Table 9. Bandgap of some solids
Material	Eg (eV)
Pb7Bi4Se13	0.29
Pb3.0SBr1.2I2.8	2.26
Ag2PbGeS4	1.68
KPb2Br5	4.12
lead selenide (PbSe)	0.27
lead bismuth oxybromide	2.47